What is the band gap of La3Se4? It has none, as it is a metal.

SbSeBr is a semiconductor. Its band gap is around 1.84 eV.

CuGaS1.5Se0.5 is a semiconductor whose band gap is approximately 2.29 eV.

GeS0.46Se0.54 (E_g = 1.36 eV) is a semiconductor.